Ti0.95Sb0.05O2 possesses a forbidden gap of about 3.1 eV.

Praseodymium ruthenate's forbidden gap is approximately 0.25 eV.

The conduction band of Sr(RuO3)2 lies approximately 0.4 eV above its valence band.

For lithium orthophosphate (Li3PO4), the forbidden gap is about 8.0 eV.